Band gap
- Pb7S2Br10: 2.0 eV
- GePb4Se5: 0.35 eV
- V3Pb: 0 eV
- SnTe(PbSe)4: 0.14 eV
- CsPb2Cl0.93Br4.07: 3.88 eV
- Pb4(BO3)2SO4: 3.65 eV